Nb₃As has no gap: it is a metal. Ba₃LaNb₃O₁₂ is a wide-gap material with a gap of 4.07 eV. The gap in LaNb₃O₉ amounts to 3.22 eV. Nb₅Ge₃ is metallic, so its gap is 0 eV. Nb₃Te₄ is a metallic conductor, and has no gap. CuNbN₂ has a gap of 1.3 eV. Iron(III) niobate ($E_g$ = 2.05 eV) is a semiconductor. What is the gap of niobium indium carbide (Nb₂InC)? It has none, as it is a metal. It takes 3.9 eV to lift an electron across the gap of La₃NbO₇. What is the gap of niobium(IV) oxide (NbO₂)? It is around 0.88 eV.